| Material | E_g (eV) |
|---|---|
| RbGaGeS4 | 3.26 |
| Sr1.3Pb0.7GeSe4 | 1.65 |
| GeS0.46Se0.54 | 1.36 |
| HfGeTe4 | 0.6 |
| manganese germanium nitride | 2.5 |
| rubidium germanium bromide (RbGeBr3) | 2.74 |